Laboratory data

Measurements on H9PdC6N5 (P-1, 150 K) yield a unit cell of 10.02 Å³ per atom.
By experiment, one obtains for Na2Ga2GeS6 (Fdd2, 293 K) a unit cell of a = 12.405 Å, b = 22.73 Å, c = 7.274 Å, 23.31 Å³ per atom.
Measurements on CuAlTe2 (I-42d) yield a unit cell of a = 5.96 Å, c = 11.78 Å.
Measurements on NaSi2N3 (Cmc21, powder, 293 K) yield a unit cell of a = 9.468 Å, b = 5.502 Å, c = 4.878 Å.